Measured properties

compound, source, unit cell
"SbH14C6ClO2 (C2/c, 143 K)", experimental, 10.63 Å³ per atom
"ReAgH8C2N2O4 (P-1, 100 K)", experimental, 10.48 Å³ per atom